Measured properties

compound & method & linear thermal expansion coefficient [10⁻⁶/K] \\
\hline
Li2TiO3 (Fm-3m, 300 to 1000 K) & experiment & 21.7 \\
LiGaS2 (Pna21, powder, along c, 303 to 723 K) & experiment & 6.83 \\